Measured properties

| composition | thermal conductivity [W/(m K)], experimental |
|---|---|
| PbTe0.3Se0.7 (Fm-3m, subtracted, 295 K) | 0.86 |
| CdTe (F-43m, 295 K) | 5.28 |
| In0.28Ga0.72N (P63mc, 110 nm, along c, 300 K) | 2.7 |
| Pb0.3Sn0.7Se0.3Te0.7 (Fm-3m, subtracted, 295 K) | 0.63 |
| Nd0.01Yb0.99VO4 (I41/amd, in the basal plane, 295 K) | 3.9 |
| Y3Al5O12 (Ia-3d, 295 K) | 10.7 |
| Pb0.2Sn0.8Te (Fm-3m, subtracted, 295 K) | 1.26 |
| EuCuSb (P63/mmc, polycrystal, subtracted, 307 K) | 1.8 |
| GaS (P63/mmc, in the basal plane, 295 K) | 10 |
| FeTe2 (Pnnm, polycrystal, 300 K) | 3.36 |
| Tl3VSe4 (I-43m, 300 K) | 0.3 |
| TiNiSn (F-43m, 300 K) | 9.3 |
| FePS3 (C2/m, along c, 300 K) | 0.85 |
| BaCd2As2 (P-3m1, polycrystal, subtracted, 300 K) | 2.8 |
| Ag3SnP7 (P21/m, polycrystal, subtracted, 295 K) | 1.5 |
| Al0.33Ga0.67As (F-43m, 295 K) | 16 |